## Nb2P3O12 (R-3c)
Measured results
unit cell: a = 8.7 Å, c = 22.12 Å, 14.2 Å³ per atom

## Ca3Al2H12O12 (Ia-3d, 200 K)
Measured results
unit cell: a = 12.55 Å, 8.5 Å³ per atom

## Ca3Ti2O7 (Cmc21, 300 K)
Measured results
unit cell: a = 19.53 Å

## Ti5.061Ge2.356Al0.583 (P63/mcm)
Measured results
unit cell: a = 7.58 Å, c = 5.24 Å

## GaSbH9C3Cl3 (Pnma, 173 K)
Measured results
unit cell: a = 15.22 Å, b = 10.04 Å, c = 6.44 Å, 14.5 Å³ per atom

## TbFeC2 (Amm2, polycrystal)
Measured results
unit cell: a = 3.64 Å, b = 4.56 Å, c = 6 Å

## Sm2TeO2 (I4/mmm)
Measured results
unit cell: a = 4 Å, c = 12.65 Å, 20.2 Å³ per atom

## LiAl0.86Fe0.14Si2O6 (C2/c, 295 K)
Measured results
unit cell: a = 9.49 Å, b = 8.43 Å, c = 5.23 Å

## C10H14O4Pt (P-1, 200 K)
Measured results
unit cell: a = 5.72 Å, b = 7.08 Å, c = 7.94 Å

## RuSb2 (Pnnm)
Measured results
unit cell: a = 5.95 Å, b = 6.67 Å, c = 3.18 Å

## SrSmCuS3 (Pnma, polycrystal)
Measured results
unit cell: a = 10.44 Å, b = 3.99 Å, c = 12.95 Å

## Pb0.8Sn0.2S (Pnma, 295 K)
Measured results
unit cell: a = 11.55 Å, b = 4.17 Å, c = 4.22 Å

## Ba0.25Cs0.75Fe2Se3 (Cmcm, 300 K)
Measured results
unit cell: a = 9.59 Å, b = 11.85 Å, c = 5.68 Å

## Cr1.64Mn0.36GaC (P63/mmc)
Measured results
unit cell: a = 2.89 Å, c = 12.61 Å

## C11H8N (P-1, 173 K)
Measured results
unit cell: 10.5 Å³ per atom

## SrIr2B2 (Fddd)
Measured results
unit cell: c = 6.03 Å

## C6H18N2PbBr6 (P21/c, layered perovskite, Dion-Jacobson-like, Br2 intercalated, 173 K)
Measured results
unit cell: a = 14.14 Å, b = 8.12 Å, c = 7.93 Å

## TiB (F-43m)
Measured results
unit cell: a = 4.2 Å, 9.3 Å³ per atom

## Pr2B3Cl (P63/mmc)
Measured results
unit cell: a = 3.89 Å, c = 15.39 Å, 16.8 Å³ per atom

## RbAg5S3 (P-6)
Measured results
unit cell: a = 13.39 Å, c = 8.04 Å, 23.1 Å³ per atom

## K3Th2Cu3S7 (Pbcn, 273 K)
Measured results
unit cell: a = 4.05 Å, b = 14.02 Å, c = 24.63 Å, 23.3 Å³ per atom

## C5H9O4N (P21/c, 293 K)
Measured results
unit cell: 8.1 Å³ per atom

## NaInBP2HO9 (P21/c)
Measured results
unit cell: 11.2 Å³ per atom

## Li2CdGeO4 (Pmn21)
Measured results
unit cell: a = 6.64 Å, b = 5.47 Å, c = 5.13 Å, 11.6 Å³ per atom